{"formula": "AlN (P63mc, film): Out-of-plane lattice constant c of wurtzite Al(1-x)Sc(x)N, which stays at this value within 0.005 A as the Sc fraction x rises to 0.20 (Sc leaves c unchanged)", "source": "experimental", "value [A]": 4.989}
{"formula": "ZnS (F-43m, (110) face): Relaxation of the clean (110) surface of a thick zinc-blende ZnS crystal: displacement of the first-layer Zn atoms from their bulk positions along the surface normal, 0.51 A inward (positive means toward the bulk)", "source": "experimental", "value [A]": 0.51}
{"formula": "Sm2MnNiO6 (P21/c, powder, (P21/n setting, 300 K): Lattice constant b (P21/n setting) at 300 K with 11.8% Ni/Mn antisite disorder (Ni on Mn sites paired with Mn on Ni sites); below the 5.52169 A of a sample with 3.8%", "source": "experimental", "value [A]": 5.5137}
{"formula": "CH6BF4N3 (R3m, 295 K): Lattice constant a (hexagonal axes, within the hydrogen-bonded sheets) of R3m guanidinium tetrafluoroborate under a hydrostatic pressure of 0.67 GPa at 295 K; the value itself, not a change", "source": "experimental", "value [A]": 7.4031}